- Fe3O4 (Fd-3m, load 0.98 N): Vickers hardness (experimental) 6.13 GPa